SmCo9Si4
Band gap: 0 eV

KCo2As2
Band gap: 0 eV

C2CoTh
Band gap: 0 eV

La2CoIrO6
Band gap: 0.26 eV